Measured properties

In the laboratory, BaY2NiO5 (Immm, 295 K) shows a highest zone-centre phonon of 759 cm⁻¹. According to lab measurements, LiN3 (C2/m) has a highest zone-centre phonon of 2092 cm⁻¹. According to lab measurements, Ag3AsS3 (R3c, powder, 77 K) has a highest zone-centre phonon of 364 cm⁻¹. In the laboratory, Tb2O3 (Ia-3, at room temperature, by Raman scattering, on fragments of single crystals) shows a highest zone-centre phonon of 576 cm⁻¹. According to lab measurements, WS2 (P63/mmc, powder, 300 K) has a highest zone-centre phonon of 438.3 cm⁻¹. According to lab measurements, PbMoO4 (I41/a, powder) has a highest zone-centre phonon of 866 cm⁻¹. According to lab measurements, NaInS2 (R-3m, film, rhombohedral layered, 300 K) has a highest zone-centre phonon of 293 cm⁻¹. According to lab measurements, SiP2 (Pa-3) has a highest zone-centre phonon of 485 cm⁻¹. According to lab measurements, ScN (Fm-3m) has a highest zone-centre phonon of 340.7 cm⁻¹. According to lab measurements, BaTi4O9 (Pmmn, polycrystal, 295 K) has a highest zone-centre phonon of 847 cm⁻¹. In the laboratory, CuSO4 (Pnma, powder) shows a highest zone-centre phonon of 1195 cm⁻¹. In the laboratory, SrLaGaO4 (I4/mmm, 300 K) shows a highest zone-centre phonon of 663.2 cm⁻¹. According to lab measurements, BiVO4 (C2/c, monoclinic fergusonite-type (scheelite-derived), 300 K) has a highest zone-centre phonon of 830 cm⁻¹. In the laboratory, Si0.67Ge0.33 (Fd-3m) shows a highest zone-centre phonon of 499 cm⁻¹. In the laboratory, MoP (P-6m2) shows a highest zone-centre phonon of 409 cm⁻¹. In the laboratory, MnO (Fm-3m, rhombohedrally distorted rock salt, type-II antiferromagnetic, 4.3 K) shows a highest zone-centre phonon of 293.6 cm⁻¹. In the laboratory, MnO (Fm-3m, rock salt, paramagnetic, 300 K) shows a highest zone-centre phonon of 262.1 cm⁻¹. In the laboratory, SiO2 (P3121, alpha-quartz, 1.5 K) shows a highest zone-centre phonon of 1157 cm⁻¹. According to lab measurements, AsS (C2/c) has a highest zone-centre phonon of 383 cm⁻¹. According to lab measurements, TmVO4 (I41/amd, 77 K) has a highest zone-centre phonon of 898 cm⁻¹. In the laboratory, PbSO3 (Pnma, powder) shows a highest zone-centre phonon of 965 cm⁻¹. According to lab measurements, RbAgF3 (I4/mcm, powder, tetragonal distorted perovskite, 300 K) has a highest zone-centre phonon of 477 cm⁻¹. According to lab measurements, GaSe (P-6m2, hexagonal layered, epsilon or beta polytype) has a highest zone-centre phonon of 308.5 cm⁻¹. In the laboratory, K2ReF6 (P-3m1, 295 K) shows a highest zone-centre phonon of 624 cm⁻¹. According to lab measurements, NbP (I41md, non-centrosymmetric body-centred tetragonal (NbAs type), 300 K) has a highest zone-centre phonon of 389.2 cm⁻¹. In the laboratory, GaSb (F-43m, zincblende) shows a highest zone-centre phonon of 225.8 cm⁻¹. According to lab measurements, TiO2 (I41/amd, powder, anatase) has a highest zone-centre phonon of 639 cm⁻¹. In the laboratory, CaCuO2 (P4/mmm, film, infinite-layer, 300 K) shows a highest zone-centre phonon of 573 cm⁻¹. In the laboratory, PbS (Fm-3m, at 300 K) shows a highest zone-centre phonon of 65 cm⁻¹. In the laboratory, Ge3N4 (Fd-3m, powder) shows a highest zone-centre phonon of 856 cm⁻¹. According to lab measurements, RbMnF3 (Pm-3m) has a highest zone-centre phonon of 379.3 cm⁻¹. According to lab measurements, FeH2SO5 (C2/c, powder, 295 K) has a highest zone-centre phonon of 3368 cm⁻¹.